Mn4Si7
Band gap: 0.6 eV

Mn2As4H32S16N8
Band gap: 2.31 eV

manganese gallium selenide (MnGa2Se4)
Band gap: 2.5 eV

copper manganese tin sulfide
Band gap: 1.59 eV